Experimental results

- GaAgSe2 (I-42d): Lower bound on the Ag/Ga order-disorder temperature: AgGaSe2 is observed to keep its chalcopyrite cation order up to this temperature, its melting point, with no transition to disordered zinc blende in the solid: value (measured) 1123 K
- Ni(HO)2 (P-3m1, nanostructure, 4 nm): Néel temperature of β-Ni(OH)2 nanosheets 4 nm thick and 17 nm wide (ferromagnetic (001) layers coupled antiferromagnetically), from the zero-field-cooled magnetisation peak in 100 Oe: value (measured) 24 K
- YFe3 (R-3m): Compensation temperature, at which the antiparallel Gd and Fe sublattice moments cancel, of ferrimagnetic Y1-xGdxFe3 with all Y replaced by Gd (x = 1, GdFe3), as quoted from earlier work: value (measured) 618 K
- Mo (Im-3m): Kondo temperature of dilute Co impurities in bcc Mo, below which the Co local moment is screened by the conduction electrons (not a magnetic ordering temperature), from the resistivity; uncertainty 2 K: value (measured) 46 K
- Mn2AlB2 (Cmmm): Néel temperature (antiferromagnetic order) with 69% of the Mn replaced by Fe: value (measured) 300 K
- Er(MnSi)2 (I4/mmm): Néel temperature (antiferromagnetic order) of Er0.4La0.6Mn2Si2, that is ErMn2Si2 with 60% of the Er replaced by La; La lowers it from 531 K in the La-free compound: value (measured) 317 K
- AlFeCo2 (Fm-3m, polycrystal): Ferromagnetic Curie temperature of Co1.75FeTi0.25Al, that is Co2FeAl with 12.5% of its Co replaced by Ti (lowered from above 1200 K in the undoped alloy of the same study): value (measured) 1030 K
- Mn2Sb (P4/nmm, polycrystal): Curie temperature (ferrimagnetic to paramagnetic) of undoped Mn2Sb, the Sn-free reference of a series with Sb replaced by Sn: value (measured) 549 K
- FeCu2SnSe4 (I-42m): Néel temperature (antiferromagnetic order, approximate) of Cu2FeSnSe4 with no Fe replaced by Mn (x = 0); the fully replaced end member Cu2MnSnSe4 is instead a spin glass freezing at about 22 K: value (measured) 19 K
- Fe2CoGe (F-43m): Ferromagnetic Curie temperature of Fe2CoGe with half of its Fe replaced by Ru (CoRuFeGe); the temperature itself, not a shift: value (measured) 833 K
- LaH2 (Fm-3m, powder): Approximate temperature below which the superstoichiometric deuteride LaD2.25 (not stoichiometric LaH2) changes on cooling from the cubic fluorite-based structure (Fm-3m) to tetragonal I4/mmm, as its excess deuterium takes on long-range order on the octahedral sites: value (measured) 345 K
- TmZn (Pm-3m): Ferromagnetic Curie temperature of TmZn under 0.60 GPa of hydrostatic pressure (uniform compression, not biaxial strain), up from 8.4 K at ambient pressure: value (measured) 9.1 K
- Cr (Im-3m): Néel temperature of commensurate spin-density-wave antiferromagnetic order in Cr with 15.3 at.% Re, from the anomaly in electrical resistance: value (measured) 585 K
- Mn3NiN (Pm-3m, film, 100 nm): Néel temperature (non-collinear antiferromagnetic order, ferrimagnet-like above it) of a (001) film stretched along [001] to c = 3.894 A by biaxial in-plane compression (-0.09%, inferred from c). The unstrained target has a = 3.8805 A and T_N = 235 K: value (measured) 235 K
- MnGaPt (P63/mmc, powder): Curie temperature: paramagnet to collinear ferromagnet (Mn moments along c) on cooling: value (measured) 236 K
- Y2Ni7 (R-3m, 3-layer polytype, polycrystal): Curie temperature (weak itinerant ferromagnetic order) of rhombohedral Y2Ni7 with no La, the reference for the La-for-Y series; uncertainty 2 K: value (measured) 53 K